Some typical values of the band-gap energy are 2.19 eV for rubidium hexabromotellurate(IV) (Rb2TeBr6), 3.9 eV for rubidium germanium chloride, 2.77 eV for Rb2PdC2, 0.9 eV for Rb4CuSb2Cl12, 4.42 eV for rubidium hexachlorostannate, 5.79 eV for RbZn2BBr2O3, 1.33 eV for rubidium hexaiodoplatinate (Rb2PtI6), 2.5 eV for RbTaN2, 1.8 eV for Rb7NbAs4 and 3.23 eV for Rb2InP2S7.